| Compound | E_g (eV) |
|---|---|
| Cu₂WO₄ | 1.97 |
| WO₃ | 2.7 |